## Tl2HgGeSe4 (I-42m)
Lab-measured results
melting point: 764 K

## LiH (Fm-3m)
Lab-measured results
melting point: 961 K

## C8H18 (P-1)
Lab-measured results
melting point: 216.4 K

## SBr (Aea2)
Lab-measured results
melting point: 227 K

## BaTeO3 (P21/m, powder)
Lab-measured results
melting point: 1270 K

## CaS (Fm-3m)
Lab-measured results
melting point: 2797 K

## Tl2O (R-3m)
Lab-measured results
melting point: 852 K

## Mg2Yb (P63/mmc)
Lab-measured results
melting point: 991 K

## Cu2Gd (Imma)
Lab-measured results
melting point: 1133 K

## Mo5Si3 (I4/mcm)
Lab-measured results
melting point: 2453 K

## GaSe (P-6m2)
Lab-measured results
melting point: 1233 K

## Ag3SbS3 (R3c, polycrystal)
Lab-measured results
melting point: 760 K